In the laboratory, NH3 (P213, with the vibrations' calculated share taken off, from the sublimation enthalpy) shows a lattice energy of 37 kJ/mol. According to lab measurements, CH2O (Pna21, with the calculated share of vibrations taken off, from the enthalpy of sublimation) has a lattice energy of 74 kJ/mol.